Table 3. Band-gap energy of some solids
Material	E_g (eV)
AgHgAsS3	1.9
RhAs2	1.15
K2Au4CdS4	2.79
EuAuAs	0
AlAu4	0
Au0.5Pt0.5	0
Rb2Au2Cd2S4	2.81
Ag3AuSe2	0.9
Au5Sn	0
LaAuSb2	0